| Material | $E_g$ (eV) |
|---|---|
| Zn2InGaO5 | 3.23 |
| Sr2InSbO6 | 4.2 |
| AgIn5Te8 (alloy) | 0.99 |
| Pd2HfIn | 0 |
| TlInS2 | 2.2 |
| AgInSnSe4 | 0.94 |